It takes 1.83 eV to lift an electron across the band gap of ZnSc2S2.8Se1.2.

The band gap is 1.36 eV in GeS0.46Se0.54, against 0.6 eV in CeSbSe2O.

Another example is Li0.2Na0.8AsSe2, with a band gap of approximately 1.57 eV.

CsAgPSe3 is a semiconductor whose band gap is about 2.55 eV.

For SnS0.3Se0.7, the band gap is 0.91 eV.

Silver chromium diselenide (AgCrSe2) has a band gap of 0.5 eV.

UAsSe has no band gap: it is a metal.

What is the band gap of Tl2In2SeS3? It is approximately 2.19 eV.

Ruthenium diselenide possesses a band gap of 0.9 eV.